BaCo2As2
Bandgap: 0 eV

Ba8Si46
Bandgap: 0 eV

BaPt2Sb2
Bandgap: 0 eV

Ba2ThS6
Bandgap: 2.46 eV

BaCeCuS3
Bandgap: 1.8 eV

Ba2Bi3
Bandgap: 0 eV

BaLa4Ti4O15
Bandgap: 3.85 eV

BaSn2S5
Bandgap: 2.35 eV

BaOs4P12
Bandgap: 0 eV

BaCu13
Bandgap: 0 eV